Measurements on Mn3NiN (Pm-3m) yield a unit cell of a = 3.89 Å, 11.7 Å³ per atom.

By experiment, one obtains for CH4O2N4 (P-1, 200 K) a unit cell of 9.5 Å³ per atom.

Measurements on Tm9Fe10Ge10 (Immm) yield a unit cell of a = 5.39 Å, b = 13.31 Å, c = 13.92 Å, 17.2 Å³ per atom.

Measurements on Ga3Fe (P42/mnm) yield a unit cell of a = 6.26 Å, c = 6.58 Å, 16.1 Å³ per atom.

By experiment, one obtains for PrAl2Pd5 (I4/mmm) a unit cell of a = 4.16 Å.

Measurements on VCo3 (P6/mmm) yield a unit cell of a = 5.03 Å, c = 12.27 Å, 11.2 Å³ per atom.

Measurements on La4Se3O4 (Amm2) yield a unit cell of a = 8.59 Å, b = 4.1 Å, c = 13.23 Å, 21.2 Å³ per atom.

Measurements on Nb3Sn (Pm-3n) yield a unit cell of a = 5.3 Å, 18.6 Å³ per atom.

By experiment, one obtains for TaSb2 (C2/m, powder, monoclinic) a unit cell of a = 10.22 Å, b = 3.65 Å, c = 8.29 Å.

By experiment, one obtains for Ba2YC2O6F3 (Pbcn) a unit cell of a = 9.46 Å, b = 6.97 Å, c = 11.79 Å, 13.9 Å³ per atom.

By experiment, one obtains for C9H3BCl4F2N2 (P-1, 90 K) a unit cell of 13.7 Å³ per atom.

By experiment, one obtains for K2PdC2 (P-3m1, powder, 4 K) a unit cell of c = 5.29 Å.

Measurements on NiP2H24C4N4Cl4O6 (P21/c, 150 K) yield a unit cell of 9.2 Å³ per atom.

By experiment, one obtains for C4H7 (P21/c, 150 K) a unit cell of 9.0 Å³ per atom.

By experiment, one obtains for BaMo6S8 (P-1, 173 K) a unit cell of 19.5 Å³ per atom.

By experiment, one obtains for CdP2 (Pna21) a unit cell of a = 9.9 Å, b = 5.41 Å, c = 5.17 Å, 23.1 Å³ per atom.

Measurements on Ca3Ru2O7 (Cmc21, orthorhombic double-layered perovskite (Ruddlesden-Popper n=2), a, setting, 4.5 K) yield a unit cell of a = 5.37 Å.

By experiment, one obtains for C25H18N4S2 (P-1, 200 K) a unit cell of a = 6.8 Å, b = 9.44 Å, c = 16.96 Å.

Measurements on K2Mg4U3H52O48 (P-1, 100 K) yield a unit cell of 9.0 Å³ per atom.

Measurements on C14S4I3 (C2/m) yield a unit cell of 21.2 Å³ per atom.

Measurements on C5H4O2 (P21/c, 291 K) yield a unit cell of 9.3 Å³ per atom.

By experiment, one obtains for C8H4ClNO (P21/c, 100 K) a unit cell of 10.9 Å³ per atom.

By experiment, one obtains for H4C6BrClO (I41/a, 150 K) a unit cell of a = 26.42 Å, c = 3.88 Å, 13.0 Å³ per atom.

By experiment, one obtains for NdN (Fm-3m) a unit cell of a = 5.15 Å, 17.1 Å³ per atom.